Nb3Ir is a metal (Eg = 0 eV). GeNb2 is a metallic conductor, and has no energy gap. Niobium diboride is metallic, so its energy gap is 0 eV. The energy gap of iron(II) niobate (2.08 eV) is narrower than that of yttrium niobate (4.4 eV). Going from Nb2SnO6 to Cu3NbS3.4Se0.6, the energy gap rises from 2.3 eV to 2.44 eV. For Nb3Ga, the energy gap is zero. Niobium triselenide is a metal (Eg = 0 eV). Niobium(IV) oxide (NbO2) possesses an energy gap of 0.88 eV.